Ga0.832In0.168As0.134Sb0.866
Band-gap energy: 0.56 eV

ZnIn2Te4
Band-gap energy: 1.4 eV

CaAuIn2
Band-gap energy: 0 eV

BaIn2O4
Band-gap energy: 2.8 eV

InMg3
Band-gap energy: 0 eV

Ce2PdIn8
Band-gap energy: 0 eV